## CuH3NCl (I213, 146 K)
Experimental results
unit cell: a = 8.414 Å, 12.41 Å³ per atom

## V3Ga0.51Sb0.49 (Pm-3n)
Experimental results
unit cell: a = 4.892 Å

## FeSb2 (Pnnm, powder, 300 K)
Experimental results
unit cell: a = 5.828 Å, b = 6.533 Å, c = 3.196 Å

## EuCo0.8Ni1.2P2 (I4/mmm)
Experimental results
unit cell: a = 3.922 Å, c = 9.582 Å

## Nd3GaFeS7 (P63, 293 K)
Experimental results
unit cell: a = 9.904 Å, c = 6.072 Å

## DyGa3 (Pm-3m)
Experimental results
unit cell: a = 4.271 Å, 19.48 Å³ per atom

## TlNiCl3 (P63/mmc, powder)
Experimental results
unit cell: a = 6.863 Å, c = 5.881 Å

## H5C2NO (P21/c, 203 K)
Experimental results
unit cell: 8.97 Å³ per atom

## Cu3Sn (Cmcm, orthorhombic long-period superlattice, 300 K)
Experimental results
unit cell: a = 5.522 Å, b = 47.772 Å, c = 4.328 Å

## MoPdRu2 (P63/mmc)
Experimental results
unit cell: a = 2.748 Å, c = 4.383 Å

## Na3AlP3NO9 (P213, 293 K)
Experimental results
unit cell: a = 9.274 Å, 11.73 Å³ per atom

## NaScP2H2O8 (Cc, 293 K)
Experimental results
unit cell: 11.67 Å³ per atom

## Rb3TaO8 (I-42m, powder)
Experimental results
unit cell: c = 8.063 Å

## C5H4NS (P21/c, 153 K)
Experimental results
unit cell: 10.94 Å³ per atom

## CaMnO3 (Pnma, ceramic, orthorhombic perovskite, Pnma setting, 300 K)
Experimental results
unit cell: a = 5.279 Å, b = 7.444 Å

## Gd5Ga3 (P4/ncc)
Experimental results
unit cell: a = 7.716 Å, c = 14.223 Å, 26.46 Å³ per atom